Sr2Ti0.6Mn0.4O4 is characterized by a gap of 1.8 eV. La₂Mn₂Se₂O₃ has a gap of approximately 1.38 eV. EuMn₂P₂'s gap is about 0.68 eV. For Mn₃Sn, the gap is zero. Bismuth manganite (BiMnO₃) and Mn₄Ta₂O₉ have gaps of 0.9 and 3.5 eV, respectively. For AgMnO₂, the gap is 1.43 eV. It takes about 1.35 eV to lift an electron across the gap of holmium manganite. The accepted value for the gap of manganese gallium selenide (MnGa₂Se₄) is about 2.5 eV. For MnGa₄, the gap is zero.